YMn2O5 is a semiconductor. Its band gap is 1.21 eV. For YSeBO2, the band gap is approximately 3.45 eV. Os2Y is a metal, with no band gap. What is the band gap of MgY2S4? It is about 2.38 eV. CoIn8Y2 is a metallic conductor, and has no band gap. YPO4's band gap is 8.1 eV. B12Y is a metal ($E_g$ = 0 eV). Re3Si5Y2 is a metal ($E_g$ = 0 eV). The band gap of Y2S3 is 2.58 eV. The band gap in MgY6Si2S14 amounts to around 2.26 eV.